Thallium metal is metallic, so its energy gap is 0 eV.

Tl2Ge2S5 is known to have an energy gap of approximately 2.6 eV.

The valence and conduction bands of thallium(I) bromide (TlBr) are separated by approximately 2.68 eV.

The valence and conduction bands of Tl4PbSe3 are separated by 0.34 eV.